Measured properties

Ho4Si2S3O7 (I41/amd) | lab-measured | unit cell a = 11.659 Å, c = 13.558 Å, 14.40 Å³ per atom